Laboratory data

compound, source, unit cell
"Gd3.0169Ga4.9831O12 (Ia-3d, 295 K)", measured, a = 12.379 Å